Table 4. Band gap of some solids
Material	Eg (eV)
BaTeO3 (P21/m)	3.7
Ba(CuSe)2	1.63